compound	unit cell (experimental)
Au0.15Pd0.85Te2 (P-3m1)	a = 4.056 Å, c = 5.142 Å
K2U2MoO10 (P21/c)	17.03 Å³ per atom
Tm2In (P63/mmc)	a = 5.274 Å, c = 6.621 Å, 26.58 Å³ per atom
KAlO2 (Pbca)	a = 5.448 Å, b = 10.916 Å, c = 15.445 Å, 14.35 Å³ per atom